Measurements on La0.54Y0.46 (R-3m) yield a unit cell of a = 3.686 Å.
Measurements on KTi2BiO6 (P4mm) yield a unit cell of a = 3.907 Å, c = 3.997 Å.
By experiment, one obtains for Y2Ni7 (R-3m, powder, rhombohedral 3R, Gd2Co7-type) a unit cell of a = 4.947 Å, c = 36.26 Å.
By experiment, one obtains for CaMnO3 (Pnma, orthorhombic distorted perovskite, Pnma setting) a unit cell of a = 5.279 Å, b = 7.448 Å, c = 5.264 Å.
Measurements on RbH3Se2O6 (P212121) yield a unit cell of a = 5.919 Å, b = 6.252 Å, c = 17.951 Å, 13.84 Å³ per atom.
By experiment, one obtains for CaAlSiO4F (C2/c, powder, 295 K) a unit cell of c = 6.915 Å.
By experiment, one obtains for MgTiN2 (Fm-3m, 36 nm) a unit cell of a = 4.265 Å.
Measurements on K2ZrF6 (C2/c, 295 K) yield a unit cell of 14.49 Å³ per atom.
By experiment, one obtains for AgAu4 (Fm-3m) a unit cell of a = 4.079 Å.
Measurements on Rb2SnBr6 (Fm-3m) yield a unit cell of a = 10.64 Å.
Measurements on CH (P-1, 293 K) yield a unit cell of 9.55 Å³ per atom.
Measurements on Ti0.81Mg0.19N (Fm-3m, film) yield a unit cell of a = 4.242 Å.
Measurements on AlC2H6TeCl3 (Pbcm, 100 K) yield a unit cell of a = 6.248 Å, b = 13.114 Å, c = 10.514 Å, 16.57 Å³ per atom.
Measurements on SmBS3 (Pna21, 298 K) yield a unit cell of a = 7.366 Å, b = 6.027 Å, c = 8.8 Å, 19.53 Å³ per atom.
Measurements on PuBrO (P4/nmm) yield a unit cell of a = 4.022 Å, c = 7.571 Å, 20.41 Å³ per atom.
By experiment, one obtains for Ba2Tl7Au (Pnma) a unit cell of a = 21.919 Å, b = 5.193 Å, c = 10.447 Å, 29.73 Å³ per atom.
By experiment, one obtains for Co0.969Nb3S6 (P6322, 300 K) a unit cell of a = 5.768 Å, c = 11.899 Å.
By experiment, one obtains for Ba2ZnP2 (Ibam) a unit cell of a = 6.756 Å, b = 13.108 Å, c = 6.385 Å.
By experiment, one obtains for SnPH5NO4F (Pnma) a unit cell of a = 6.673 Å, b = 5.336 Å, c = 15.291 Å, 10.47 Å³ per atom.
Measurements on Nd4GaSbS9 (Aea2, 293 K) yield a unit cell of a = 13.759 Å, b = 14.113 Å, c = 14.3 Å, 23.14 Å³ per atom.
Measurements on C2H6O6 (P21/c, powder, 298 K) yield a unit cell of a = 6.121 Å, c = 11.89 Å.
Measurements on RbZnF3 (Pm-3m) yield a unit cell of a = 4.122 Å.
Measurements on YAlCu (P-62m) yield a unit cell of a = 7.033 Å, c = 4.023 Å.
By experiment, one obtains for UAlPt (P-62m) a unit cell of a = 7.012 Å, c = 4.127 Å.